Sr(ZnSb)2
Bandgap: 0.27 eV

cadmium antimonide (CdSb)
Bandgap: 0.45 eV

sodium antimonate
Bandgap: 3.6 eV

antimony(III,V) oxide (SbO2)
Bandgap: 3.26 eV